The bandgap is 1.28 eV for SbTeI, 6.2 eV for KI, 4.5 eV for CsIO2F2, 2.3 eV for SbI3, 1.38 eV for Cs2SnI5.28Cl0.72 and 1.33 eV for Rb2PtI6.